composition, source, resistivity [μΩ cm]
"ThS (Fm-3m, polycrystal, 295 K)", experimental, 20
"Mo0.93Ta0.07 (Im-3m, 273 K)", experimental, 7.43
"Er (P63/mmc, in the basal plane, 295 K)", experimental, 94.5
"CaLiAu (Pnma, 300 K)", experimental, 19